The conduction band of Cu3GdS3 lies 1.62 eV above its valence band.

How wide is the energy gap in EuS? It's about 1.65 eV.

Cu2MnGeS4 is a semiconductor with an energy gap of around 2.21 eV.

The conduction band of K2Ag2Sn2S6 lies about 2.43 eV above its valence band.

The energy gap in LiBa2GaS4 amounts to around 3.54 eV.

Consider Cu2Sn0.5Si0.5S3, which has an energy gap of 1.4 eV.